Band gap
- Sb1.97Cr0.03Te3: 0.17 eV
- Zn3V2TeO10: 2.96 eV
- InTe: 0.22 eV
- CuIn5Te8: 0.94 eV